Ba2LaBiO6 is a semiconductor. Its bandgap is about 1.6 eV.

Ba3S(GeOS3) possesses a bandgap of 3.63 eV.

Eg(Ba2B5O9Cl) = 6.56 eV.

Eg(Ba3(VO4)2) = 3.8 eV.

What is the bandgap of barium triselenide? It is 1.6 eV.

For Ba2In2Si3O10S, Eg = 4.64 eV.